Laboratory data

composition	Debye temperature (lab-measured) [K]
BaCu2SnS4 (P31, polycrystal, calorimetric)	275.4
CsI (Pm-3m, from the elastic constants, on a single crystal)	126
ThMo2Si2C (P4/mmm, polycrystal, calorimetric)	351
Mg3Bi1.99Te0.01 (P-3m1, calorimetric)	177
RhGe4 (P3121, polycrystal, calorimetric)	340
KMgF3 (Pm-3m, elastic, 295 K)	547
Bi3S3O2 (I4/mmm, polycrystal, calorimetric)	188
Sr8Ga13.6Si32.4 (Pm-3n, type-I clathrate, calorimetric)	370
AlCo (Pm-3m, calorimetric)	630
Nb5Sn2Al (I4/mcm, ceramic, tetragonal W5Si3-type, calorimetric)	340
YbPd2Pb (Fm-3m, calorimetric)	140
Ta0.95Hf0.05 (Im-3m, calorimetric)	260
CuFeS2 (I-42d, ceramic, tetragonal chalcopyrite, elastic, 300 K)	319
YPd2Sn (Fm-3m, ceramic, cubic L21 Heusler, calorimetric)	210
LaFeAsO (Cmme, orthorhombic low-temperature phase, calorimetric)	320
LaCoAsO (P4/nmm, polycrystal, calorimetric)	342
BaCo1.5Ir0.5As2 (I4/mmm, calorimetric)	297
Mg3Sb2 (P-3m1, calorimetric)	241
LuV2Al20 (Fd-3m, ceramic, CeCr2Al20-type cubic, calorimetric)	502
Te (P3121)	152
GaN (P63mc, calorimetric)	592